Sr₂GaNbO₆ exhibits a forbidden gap of 3.8 eV. The forbidden gap in BaSrTa₂(NO₂)₂ amounts to around 1.95 eV. Li₂SrTa₂O₇ (E_g = 3.9 eV) is a wide-gap material. Ca2.5Sr0.5Ti2O7 has a 3.9 eV forbidden gap.